compound	value (experimental) [Sr fraction of the Ca sites]
CaTiO3 (Pnma, 295 K): Approximate Sr fraction x in Ca1-xSrxTiO3 at which the shear angle of the pseudo-cubic subcell, which falls linearly as x rises, extrapolates to zero at room temperature	0.4